Some typical values of the band gap are 2.87 eV for Li₂ZnSnS₄, 1.95 eV for Cu₂BaSnS₄, 0.93 eV for Cu₂Sn₃S₇, 0.11 eV for Pb0.83Sn0.17Se, 1.98 eV for Cu2ZnSn0.3Ge0.7S4 and 2.05 eV for Mg₂SnS₄.